Table 2. Gap of some solids
Material	$E_g$ (eV)
CoSbS	0.69
LaCo9Si4	0
UCoSn	0
La2CoIrO6	0.26
La(CoB)2	0
Co9S8	0
CoLa3	0
CoCr2O4	2.5
Ba2CoO2Ag2Se2	1.49
La2Co2Se2O3	1.4